Cd0.89Mn0.11Te (Eg = 1.75 eV) is a semiconductor.

Mn4Ta2O9 (Eg = 3.5 eV) is a wide-gap material.

MnS2 is a semiconductor. Its band gap is around 2.0 eV.

For BaMn2As2, Eg = 0.86 eV.

It takes approximately 0.26 eV to lift an electron across the band gap of MnO2 (β).

Mn2O3 exhibits a band gap of 0.45 eV.